Eu4O4Se3's bandgap is 1.26 eV. KEuGeS4 has a 1.71 eV bandgap. Eu2SiO4's bandgap is around 2.5 eV. EuCo2Si2 is a metal ($E_g$ = 0 eV).